Values from experiment

formula & method & thermal conductivity [W/(m K)] \\
\hline
BN (F-43m, 300 K) & experiment & 760 \\